Values from experiment

[measured] Rb2CuCl3Br (Cmce, 295 K): unit cell = a = 15.937 Å, b = 7.217 Å, c = 7.222 Å
[measured] Eu2Mo3O12 (C2/c, 300 K): unit cell = 13.86 Å³ per atom
[measured] Ho2Ni2Sn (P4/mbm): unit cell = a = 7.293 Å
[measured] KRh2As2 (I4/mmm): unit cell = a = 3.987 Å